| composition | value [1], measured |
|---|---|
| MgO (Fm-3m): Measured isotropic g-factor of dilute Ni2+ (3d8, spin S = 1) on the cubic Mg site in MgO; the ion's saturation moment is g times S in Bohr magnetons, and the spin-only g is 2.0023 | 2.215 |
| NaBH4 (P42/nmc, powder, 186 K): Axial ratio c/a, referred to the cubic cell, of ordered tetragonal NaBH4 just below the transition near 186 K; it jumps to this value from 1 in the orientationally disordered cubic phase | 0.964 |
| FePt (P4/mmm, polycrystal, 295 K): Pressure derivative K' = dK/dP of the bulk modulus of L10 FePt at zero pressure (positive: stiffens under compression), from a third-order Birch-Murnaghan fit (K0 = 231 GPa) up to 72.8 GPa at room temperature | 4.5 |
| GaSb (F-43m, polycrystal, 273 K): Bridgman parameter g = -(d ln kappa / d ln V) of the lattice thermal conductivity of annealed polycrystalline GaSb at 273 K, under hydrostatic pressure of 0.15-0.35 GPa; positive means the conductivity rises on compression | 14 |
| NaCl (Pm-3m, polycrystal, 295 K): Bridgman parameter g = -dln(thermal conductivity)/dln(volume) under pressure (positive where compression raises the conductivity), of the high-pressure CsCl-type phase, fitted between about 35 and 66 GPa at room temperature | 5.5 |
| LiF (Fm-3m, 295 K): Logarithmic derivative of the thermal conductivity with respect to density, (d ln kappa / d ln rho) at room temperature, over compression from 0 to 36 GPa (positive means that the conductivity rises as the crystal is compressed) | 3.8 |
| Zn2Mo3O8 (P63mc, powder, 200 K): Fraction of the tetrahedral (4-fold) Zn sites occupied by Mn when nominally half of all Zn is replaced by Mn (MnZnMo3O8, quenched from 1073 K); most Mn goes to the octahedral site instead | 0.135 |
| K2Ce(PO4)2 (P21/c, powder, monoclinic): K0', third-order Birch-Murnaghan, data to 10 GPa | 5.7 |
| InCuTe2 (I-42d, powder, 299 K): Fractional coordinate x of the Te atom (the anion position parameter, 0.25 for no displacement) in chalcopyrite CuGa0.5In0.5Te2, that is CuInTe2 with half of the In replaced by Ga, at 26 °C | 0.2279 |
| RuN2 (Pnnm): Pressure derivative of the bulk modulus, B0' = dB/dP at zero pressure (positive: stiffens under compression), going with B0 = 330 GPa | 4.1 |
| Fe4O5 (Cmcm, powder, high-pressure Fe4O5, 300 K): K' at 1 bar, third-order Birch-Murnaghan fit to data up to 47 GPa | 3.1 |
| Au (Fm-3m, film, 30 nm): Gauge factor (ΔR/R)/ε of a 30 nm evaporated gold film strained along one in-plane direction (uniaxial, not biaxial) by bending its silicon cantilever. It is the fractional change in resistance per unit strain, positive when tension raises the resistance, and includes the change of the film's shape as well as of its resistivity | 2.6 |
| ZrSiO4 (I41/amd, zircon, 300 K): K'0T, third-order Birch-Murnaghan fit to P-V data | 4.76 |
| Mn5Si3 (P63/mcm, powder, 300 K): Fraction of the 4d (chain) metal sites occupied by Fe in Mn4FeSi3 (20% of Mn replaced by Fe; a random distribution would give 0.2) | 0.436 |
| Ti0.86Al0.10V0.04 (P63/mmc, alpha (hcp), 298 K): K0' from BM3 fit | 3.8 |
| Ru (P63/mmc, powder): Axial ratio c/a (the ratio itself, not a change) of hcp Ru with 11.25 at.% of the Ru replaced by Pd (by chemical analysis), Pd-saturated at 1300 °C and quenched | 1.5844 |
| GaSb (F-43m, polycrystal, 323 K): Bridgman parameter g = -(d ln kappa / d ln V) of the lattice thermal conductivity of as-crystallised polycrystalline GaSb at 323 K, under hydrostatic pressure of 0.15-0.35 GPa; positive means the conductivity rises on compression | 10 |
| SiC (F-43m, 3-layer polytype, film): Longitudinal gauge factor (ΔR/R per unit strain) of n-type 3C-SiC under uniaxial tension along [110], current along [110], in the linear small-strain range. Negative means that resistance falls under tension. Resistance was measured, not mobility itself; at a fixed carrier density this corresponds to the electron mobility rising under tension | -23 |
| Ti (P63/mmc): Diffraction Poisson ratio of the prismatic planes (c-axis declination 90 degrees) in polycrystalline alpha-Ti under elastic uniaxial tension at room temperature: minus the transverse lattice strain over the axial lattice strain, from the axial and transverse stiffnesses of the plane family. Positive means the spacing contracts across the load while it lengthens along it | 0.46 |
| Te2Pd (P-3m1, polycrystal, 295 K): Fractional coordinate z of Te at (1/3, 2/3, z), with the metal at the origin, in PdTe2 with 35% of the Pd replaced by Au, at ambient pressure and room temperature | 0.2769 |
| Ho2Si4N6C (P21/c, powder, monoclinic, pseudohexagonal cell): B', third-order Birch-Murnaghan fit up to 36 GPa | 5.1 |
| Te2Pd (P-3m1, powder): Pressure derivative of the bulk modulus, dB/dP at zero pressure (positive means stiffening), from a Birch-Murnaghan fit below 8 GPa at room temperature (helium medium, B0 = 59 GPa) | 7 |
| LaSb (Fm-3m): Axial ratio c/a of the primitive tetragonal (distorted CsCl-type, P4/mmm) cell that rock-salt LaSb adopts when compressed above about 11 GPa (1 would be cubic CsCl type) | 0.82 |
| Mo (Im-3m): Approximate size misfit (1/a)(da/dx) of Nb in Mo at the pure-Mo end, with a the cubic lattice constant and x the atomic fraction of Nb (positive means Nb expands the lattice); from a quadratic fit to lattice constants measured at 0, 25, 50, 75 and 100 at.% Nb | 0.04 |